TlPb2Br3I2 ($E_g$ = 2.53 eV) is a semiconductor.

Going from Tl4SiSe4 to TlHgCl3, the band gap rises from 1.7 eV to 2.74 eV.

Tl3Bi3(PS4)4 is a semiconductor with a band gap of around 1.88 eV.

What is the band gap of HgTlS2? It is about 1.28 eV.

The band gap of Tl2HgGeSe4 is about 1.28 eV.

It takes 0.4 eV to lift an electron across the band gap of thallium bismuth sulfide (TlBiS2).

Consider CuTlTe2, which has a band gap of 0.9 eV.

Tl4SnSe4 has a band gap of around 1.5 eV.

The band gap of TlNi2Se2 is 0 eV, as it is metallic.